Another example is C₁₈H₁₄N₂O₂S₂, with a band gap of 2.46 eV.

Consider Sn₃N₄, which has a band gap of around 1.55 eV.

It takes 1.88 eV to lift an electron across the band gap of Ca₅Sb₂(NH)₂.

For Li₃SrMnN₃, the band gap is 1.11 eV.

For C₄H₄N₆O₅, $E_g$ = 2.45 eV.

V₃PN is a metal, with no band gap.

C₄H₈N₂O₃'s band gap is about 4.95 eV.

Ca₃PbN has a band gap of 0 eV. It is a metal.

Going from C₄H₁₉Cs₁₉Hg₇N₄Se₁₉ to NaNO₂, the band gap rises from 2.1 eV to 3.14 eV.